Band gap
- BaPd(SeO3)2: 2.15 eV
- SrPd2Ge2: 0 eV
- Pd2HfAl: 0 eV
- palladium disulfide (PdS2): 0.7 eV
- LaPd2Si2: 0 eV
- PdSc: 0 eV
- yttrium palladium bismuthide: 0.1 eV
- Cu3Pd: 0 eV
- PdMn: 0 eV
- LaPdBi: 0.05 eV